Measured properties

| compound | unit cell, experimental |
|---|---|
| WN2O2F4 (P-1, 133 K) | 16.6 Å³ per atom |
| Sb4H2SO10 (Pca21) | a = 5.77 Å, b = 11.27 Å, c = 14.89 Å, 14.2 Å³ per atom |
| Cs12Sn8GeO4 (P21/c) | 37.7 Å³ per atom |
| Zr2Te4Cl2O11 (P-1, 100 K) | 17.0 Å³ per atom |
| EuS2 (P21/c, 293 K) | c = 7.91 Å |
| In2Co3S2 (R-3m, powder, 298 K) | a = 5.31 Å, c = 13.65 Å |
| Mo2C (Pbcn, powder) | a = 4.74 Å, b = 6.03 Å, c = 5.2 Å |
| Gd2Pb2O7 (Fd-3m) | a = 10.73 Å |